Laboratory data

By experiment, one obtains for Cd2P3Cl (C2/c) a unit cell of a = 7.988 Å, b = 8.988 Å, c = 7.555 Å.

By experiment, one obtains for W0.92Mo0.08B2 (P63/mmc) a unit cell of a = 2.99 Å, c = 13.905 Å.

By experiment, one obtains for Gd2Pt3Si5 (Ibam, powder) a unit cell of a = 9.922 Å, b = 11.4 Å, c = 5.993 Å.

Measurements on Nd1.85Ce0.15CuO4 (I4/mmm, tetragonal T' structure) yield a unit cell of a = 3.945 Å, c = 12.044 Å.

By experiment, one obtains for CuNbO3 (C2/m, powder) a unit cell of a = 9.499 Å, b = 8.439 Å, c = 6.768 Å.

By experiment, one obtains for ScRuGe (P-62m, powder) a unit cell of c = 3.465 Å.

By experiment, one obtains for AlH3NCl3 (Pbca) a unit cell of a = 9.895 Å, b = 10.148 Å, c = 11.544 Å, 18.11 Å³ per atom.

By experiment, one obtains for C3H5N4S (P-1, 296 K) a unit cell of 10.89 Å³ per atom.

By experiment, one obtains for TiSe2 (P-3m1) a unit cell of a = 3.548 Å, c = 5.998 Å, 21.80 Å³ per atom.

By experiment, one obtains for Ca2CuFeO3Se (P4/nmm, powder) a unit cell of a = 3.861 Å, c = 15.303 Å.

Measurements on La0.375Li0.375Sr0.25TiO3 (Pm-3m) yield a unit cell of a = 3.886 Å.

By experiment, one obtains for Cs2Hg3(GeS4)2 (P-1) a unit cell of a = 7.808 Å, b = 9.164 Å, c = 6.612 Å.

By experiment, one obtains for CaCoSO (P63mc, powder, 298 K) a unit cell of a = 3.741 Å, c = 11.106 Å.

Measurements on TbMnSbO (P4/nmm, powder, 293 K) yield a unit cell of a = 4.083 Å.

By experiment, one obtains for Li4NiTeO6 (C2/m) a unit cell of a = 5.158 Å, b = 8.881 Å, c = 5.137 Å.

By experiment, one obtains for ZnIn2Se4 (I-4) a unit cell of a = 5.711 Å, c = 11.42 Å, 26.60 Å³ per atom.

By experiment, one obtains for Sr2MnO2Cu1.5Se2 (I4/mmm) a unit cell of a = 4.067 Å, c = 17.883 Å.

By experiment, one obtains for K3MnO3 (P21/c) a unit cell of 18.13 Å³ per atom.

Measurements on LiTaGeO5 (C2/c) yield a unit cell of a = 7.589 Å, b = 8.13 Å, c = 7.509 Å.

Measurements on H2CSN2O (P21/c, 293 K) yield a unit cell of 11.74 Å³ per atom.

Measurements on YScFe4 (Fd-3m) yield a unit cell of a = 7.147 Å.

Measurements on Mn3ZnC (Pm-3m, powder) yield a unit cell of a = 3.93 Å.

By experiment, one obtains for EuMnAsF (P4/nmm, powder, ZrCuSiAs-type (1111) tetragonal, 1.5 K) a unit cell of a = 4.106 Å, c = 9.045 Å.

Measurements on TbB2C2 (P4/mbm) yield a unit cell of a = 5.355 Å, c = 3.589 Å, 10.29 Å³ per atom.

Measurements on CeRh2As2 (P4/nmm) yield a unit cell of a = 4.28 Å, c = 9.861 Å.

Measurements on Cs3BaBiP4O14 (P212121, 273 K) yield a unit cell of a = 9.466 Å, b = 9.902 Å, c = 17.627 Å, 17.96 Å³ per atom.

By experiment, one obtains for La2InCu2 (P4/mbm) a unit cell of a = 7.808 Å, c = 4.001 Å, 24.39 Å³ per atom.

By experiment, one obtains for TaB2 (P6/mmm) a unit cell of a = 3.098 Å, c = 3.24 Å, 8.98 Å³ per atom.

Measurements on Tb2Ni2Ga (Immm, polycrystal) yield a unit cell of b = 5.372 Å.

Measurements on Nb3Sn (Pm-3n, cubic A15, 300 K) yield a unit cell of a = 5.293 Å.

Measurements on Sb2S3 (Pnma, 173 K) yield a unit cell of a = 11.299 Å, b = 3.828 Å, c = 11.214 Å, 24.25 Å³ per atom.

Measurements on Mg2As2O7 (C2/m) yield a unit cell of 11.77 Å³ per atom.